| Compound | Gap (eV) |
|---|---|
| Tl₂Te₃ | 0.7 |
| Tl₆SI₄ | 2.04 |
| Tl₄GeSe₄ | 1.6 |
| Tl₂Pt₃ | 0 |
| TlSe | 0.74 |
| Tl₂SnHgSe₄ | 1.26 |
| CsTl0.84Cl3 | 2.5 |
| TlBiP₂Se₆ | 1.23 |
| In0.75Tl0.25 | 0 |
| TlHgCl₃ | 2.74 |